BaZn2As2 is known to have a gap of 0.23 eV. The gap of Ba2SnSe3F2 (2.49 eV) is narrower than that of barium aluminum sulfide (BaAl2S4) (4.1 eV). Take the gap of BaNb2P2O11 to be 3.55 eV.